| Crystal | Band gap (eV) |
|---|---|
| (NH4)2PtI6 | 1.36 |
| Pb5S2I6 | 1.8 |